Table 3. Band-gap energy of some solids
Material	Eg (eV)
Ag₃SbS₃	1.8
Sb₄Br₂O₅	3.4